Experimental results

## U3Si2 (P4/mbm, powder)
Measured results
unit cell: a = 7.321 Å, c = 3.894 Å

## PbZr0.5Ti0.5O3 (P4mm)
Measured results
unit cell: a = 4.038 Å, c = 4.128 Å

## Rb2Si3SnO9 (P63/m)
Measured results
unit cell: a = 6.943 Å, c = 10.04 Å, 13.97 Å³ per atom

## PrAs (Fm-3m)
Measured results
unit cell: a = 5.997 Å, 26.96 Å³ per atom

## Zn4B6SO12 (I-43m, 160 K)
Measured results
unit cell: a = 7.635 Å, 9.68 Å³ per atom

## CaTiO3 (Pnma, powder)
Measured results
unit cell: c = 5.386 Å

## Ag3SI (Pm-3m)
Measured results
unit cell: a = 4.89 Å, 23.39 Å³ per atom

## C6H20BGaO (P-1, 190 K)
Measured results
unit cell: a = 7.463 Å, b = 7.9 Å, c = 10.539 Å